| Crystal | Eg (eV) |
|---|---|
| Cu2V2O7 | 2.2 |
| CuLa3GeS7 | 2.57 |
| EuErCuSe3 | 1.79 |
| MgCu2O3 | 1.0 |
| Sr2InO3CuS | 2.29 |
| KHfCuSe3 | 1.3 |
| Au3Cu | 0 |
| Cu3LuS3 | 1.5 |
| Cu1.85Zn0.66Cd0.44SnS4.1 | 1.41 |
| ScCuCa0.01O2 | 3.91 |